Band gap
- PbTe0.6Se0.35S0.05: 0.31 eV
- Pb0.97Ge0.03Se: 0.25 eV
- Pb2.8SBr1.8I1.9: 2.29 eV
- BaPb0.75Bi0.25O3: 0 eV
- PbSe0.5Te0.5: 0.3 eV
- Pb2Ti4O9F2: 3.0 eV
- PbTaSe2: 0 eV
- Pb0.8Sn0.2S: 1.22 eV
- Pb3Nb2O8: 2.72 eV
- Cu2PbO2: 1.7 eV